K7NbAs4's band gap is 1.8 eV. The band gap in AgAsS2 amounts to 2.08 eV. Zinc monoarsenide (ZnAs) is characterized by a band gap of approximately 0.9 eV. Another example is NaSnAs, with a band gap of about 0.65 eV.